LaNiSi is metallic, so its band gap is 0 eV.

UAu2Si2 is a metal (E_g = 0 eV).

Si0.096Ge0.882Sn0.022's band gap is 0.74 eV.

Si4P4Ru has a band gap of approximately 1.9 eV.

ZrRhSi has a band gap of 0 eV. It is a metal.

Zinc orthosilicate has a 5.4 eV band gap.